Experimental results

[lab-measured] TiSi2 (Fddd): Relative increase of the unit-cell volume of C54 TiSi2 per at.% of Nb substituting for Ti (positive means expansion): value = 0.035 % per at.% Nb